Table 4. Band gap of some solids
Material	$E_g$ (eV)
Mg₂GeSe₄	2.02
MgGa₂Se₄ (I-4)	2.96